IrP2
Band-gap energy: 1.1 eV

CoP2
Band-gap energy: 0.34 eV

B6P
Band-gap energy: 3.3 eV

Mn2P
Band-gap energy: 0 eV

BP
Band-gap energy: 2.0 eV

Mo8P5
Band-gap energy: 0 eV

YP
Band-gap energy: 1.0 eV

CeRu4P12
Band-gap energy: 0.08 eV

YOs4P12
Band-gap energy: 0 eV

ThPS
Band-gap energy: 0 eV